[measured] BaB2O4 (R3c, at 1045 nm, in the basal plane): refractive index = 1.6546
[measured] Ca3(PO4)2 (R-3m, at 589 nm, in the basal plane): refractive index = 1.701
[measured] Tl2MgS2O14H12 (P21/c, powder, at 589 nm, greatest principal value): refractive index = 1.595
[measured] Na2MgS2O12H8 (P21/c, powder, at 589 nm, greatest principal value): refractive index = 1.492
[measured] PbCl2 (Pnma, at 589.3 nm, greatest principal value): refractive index = 2.26
[measured] TiO2 (P42/mnm, at 671 nm, in the basal plane): refractive index = 2.56
[measured] Fe2SiO4 (Pnma, at 589 nm, middle principal value): refractive index = 1.864
[measured] SnPS3 (Pc, at 633 nm, middle principal value): refractive index = 3.0253